Experimental results

According to lab measurements, Sr (Fm-3m) has a bulk modulus of 12.4 GPa.